Some typical values of the band gap are 2.45 eV for Cs2Cd3Te4, 1.95 eV for Cd4SiSe6, 2.87 eV for CdSnSCl2, 0 eV for CeCoSi3, 0 eV for CeIn3, 0 eV for CeInPt4, 0 eV for CePd2Al, 0 eV for Ce2RhIn8, 2.1 eV for Ce2TeO2 and 0 eV for CeRuSi3.